compound & method & Curie temperature [K] \\
\hline
MnNi2Sb (Fm-3m, of the Mn moments, for Mn) & experiment & 365 \\
Eu2H6Ru (Fm-3m, of the Eu moments, for Eu) & experiment & 28 \\
PrFe4As12 (Im-3, by magnetisation and heat capacity, on single crystals) & experiment & 18 \\
CrSbSe3 (Pnma, from Arrott plots of the magnetisation, on a single crystal) & experiment & 71 \\
ErRuSi (Pnma, of the Er moments, from the magnetisation, on a polycrystal, for Er) & experiment & 8 \\
SmOs4Sb12 (Im-3, of the Sm moments, by ac magnetic susceptibility, on a single crystal, for Sm) & experiment & 2.66 \\
Ni3Pr (R-3m, roughly) & experiment & 20 \\
MnP (Pnma, by magnetisation measurements, on a single crystal) & experiment & 290.5 \\
SmCoAsO (P4/nmm, roughly, of the Co moments, antiferromagnetic below 42 K, by magnetisation measurements, on a polycrystal, for Co) & experiment & 70 \\
HoMn2 (P63/mmc, from the bulk magnetisation) & experiment & 26 \\
Mn5SiC (Cmc21, by magnetic susceptibility, on a powder) & experiment & 284 \\
Mn5SiB2 (I4/mcm, the lowest of four reported values, up to 470 K) & experiment & 406 \\
Mn3O4 (I41/amd, by magnetisation and heat capacity, on a single crystal) & experiment & 42 \\
CeRh3B2 (P6/mmm, of the Ce moments, for Ce) & experiment & 115 \\
DyCo3B2 (P6/mmm, of the Dy moments, by ac susceptibility, on a polycrystal, for Dy) & experiment & 20.6 \\
NpOs2 (Fd-3m) & experiment & 7.5 \\